For Y2Ir2O7, the energy gap is about 0.4 eV.

It takes about 3.17 eV to lift an electron across the energy gap of PbSeO3.